RbSb is known to have a forbidden gap of around 0.88 eV.

Another example is RbPb₂Br₅, with a forbidden gap of 3.51 eV.

RbHg is metallic, so its forbidden gap is 0 eV.

RbNdTa₂O₇ has a forbidden gap of 4.54 eV.

Another example is rubidium lanthanum tantalate (RbLaTa₂O₇), with a forbidden gap of approximately 3.88 eV.

Rubidium iodate (RbIO₃) has a wider forbidden gap (4.0 eV) than RbGaGeS₄ (3.26 eV).

Rb₂Hg₆S₇ is a semiconductor whose forbidden gap is 1.55 eV.

The valence and conduction bands of Rb2SnBr5.5I0.5 are separated by 2.29 eV.

Sr0.5Rb0.5BiO3 is a metallic conductor, and has no forbidden gap.